C22H18NPCuI
Band gap: 2.3 eV

NdHfO2N
Band gap: 3.4 eV

Ca5Bi2(NH)2
Band gap: 0.94 eV

Cd2NF
Band gap: 2.48 eV

C8H22N2O20
Band gap: 4.01 eV

Bi2O2NCN
Band gap: 1.8 eV